| Compound | Eg (eV) |
|---|---|
| Tl2Sn(AsS3)2 | 1.68 |
| InGaS3 | 2.73 |
| S | 2.6 |
| SnS0.8Se1.2 | 1.53 |
| YMo6S8 | 0 |
| SnS0.1Se0.9 | 0.86 |